Band gap
- uranyl oxide (UO₃): 2.3 eV
- UTl₃: 0 eV
- U₂SnRh₂: 0 eV
- UNi₂Si₂: 0 eV